Measured properties

formula & method & value [kX] \\
\hline
Au (Fm-3m): Apparent atomic diameter of Cd dissolved in fcc Au: the nearest-neighbour distance (a/√2) found by extrapolating the measured lattice spacing of dilute Au-Cd solid solutions linearly to 100 at.% Cd. A value above pure Au's nearest-neighbour distance means that Cd expands the lattice (1 kX = 1.002 Å) & experiment & 3 \\
ZrSi (Cmcm, powder): Lattice constant b (the long axis) of CrB-type ZrSi with about 30% of its Si replaced by Al, up from 9.892 kX at the Al-poor end of the solid solution (1 kX = 1.002 Å) & experiment & 10.05 \\